SrPt₄Ge₁₂
Forbidden gap: 0 eV

distrontium magnesium disilicate
Forbidden gap: 7.0 eV

SrPt₂
Forbidden gap: 0 eV

SrCu₂O₂
Forbidden gap: 3.3 eV